Measurements on TiNiSi (Pnma, powder) yield a unit cell of c = 7.006 Å.
Measurements on Eu2Si3Ni (P6/mmm) yield a unit cell of a = 4.034 Å, c = 4.496 Å.
By experiment, one obtains for Yb6ReO12 (R-3, Pr7O12 structure type, hexagonal setting, 300 K) a unit cell of a = 9.637 Å, c = 9.173 Å.
By experiment, one obtains for CaC5O5 (P212121, 293 K) a unit cell of a = 5.868 Å, b = 6.78 Å, c = 18.424 Å, 16.66 Å³ per atom.
By experiment, one obtains for K2Hg3Ge2Se8 (Aea2) a unit cell of a = 19.851 Å, b = 10.004 Å, c = 8.61 Å, 28.50 Å³ per atom.
By experiment, one obtains for GdN0.924O0.049 (Fm-3m) a unit cell of a = 4.978 Å.
Measurements on CsCoO2 (Cmce, powder, 300 K) yield a unit cell of a = 5.994 Å, b = 12.253 Å, c = 8.274 Å.
Measurements on GdInAu2 (Fm-3m) yield a unit cell of a = 6.94 Å, 20.89 Å³ per atom.
Measurements on SbTeI (C2/m, monoclinic) yield a unit cell of a = 13.698 Å, b = 4.229 Å, c = 9.191 Å.
By experiment, one obtains for Gd0.7Y0.3PtMg (P-62m) a unit cell of a = 7.353 Å, c = 4.085 Å.
By experiment, one obtains for CdSnF6 (R-3) a unit cell of a = 5.37 Å, c = 14.47 Å, 15.06 Å³ per atom.
Measurements on HgCu2GeTe4 (I-42m) yield a unit cell of a = 6.11 Å.
By experiment, one obtains for Cs2KVF6 (Fm-3m) a unit cell of a = 9.047 Å, 18.51 Å³ per atom.
By experiment, one obtains for Ba2EuPaO6 (Fm-3m, powder) a unit cell of a = 8.783 Å.
Measurements on BW2 (I4/mcm) yield a unit cell of a = 5.568 Å, c = 4.744 Å, 12.26 Å³ per atom.
Measurements on Sr0.88Y0.08TiO3 (Pm-3m) yield a unit cell of a = 3.901 Å.
Measurements on Sm3CoGaS7 (P63, powder) yield a unit cell of c = 6.082 Å.
By experiment, one obtains for La2CoIrO6 (P21/c, powder, 295 K) a unit cell of a = 5.582 Å, b = 5.677 Å.
By experiment, one obtains for SrDyCuTe3 (Cmcm, 293 K) a unit cell of a = 4.34 Å.
By experiment, one obtains for SrCa(MoO4)2 (I41/a) a unit cell of a = 5.33 Å, c = 11.78 Å.
Measurements on Na3PaF8 (I4/mmm, 100 K) yield a unit cell of a = 5.441 Å, c = 10.848 Å, 13.38 Å³ per atom.
Measurements on AlH12Cl3O6 (R-3c) yield a unit cell of a = 11.827 Å, c = 11.895 Å, 10.92 Å³ per atom.
By experiment, one obtains for GdClO (P4/nmm, powder) a unit cell of a = 3.95 Å, c = 6.672 Å.
By experiment, one obtains for Fe0.5Mg0.5Al0.5Si0.5O3 (R3c, LiNbO3-type, hexagonal setting) a unit cell of a = 4.879 Å, c = 12.911 Å.